RbZn2BBr2O3's bandgap is 5.79 eV.

Rb0.25WO3 has no bandgap: it is a metal.

Rb3AuP2Se8 has a bandgap of 2.22 eV.

Consider RbMoO3(IO3), which has a bandgap of 3.1 eV.

RbVO3 is a wide-gap material. Its bandgap is approximately 3.1 eV.

The valence and conduction bands of RbAu(IO3)4 are separated by 2.5 eV.

Rb2TeCl6 has a bandgap of approximately 2.38 eV.

RbEuAsS3 possesses a bandgap of approximately 2.0 eV.

It takes around 1.8 eV to lift an electron across the bandgap of Rb7NbAs4.

The conduction band of RbPb2Nb3O10 lies approximately 2.6 eV above its valence band.